Table 9. Bandgap of some solids
Material	Eg (eV)
Nb2Se3	0
NbO2F	3.2
NbCl5	2.7
OsNb3	0